Nickel orthovanadate is a semiconductor. Its band gap is 2.29 eV. Take the band gap of Pb2V3Se5O18 to be about 3.14 eV. V3Al is a metal (E_g = 0 eV). For RbCu2VS4, the band gap is about 1.45 eV. YVSe2O8 is a semiconductor whose band gap is approximately 2.7 eV. V3Ge has a band gap of 0 eV. It is a metal.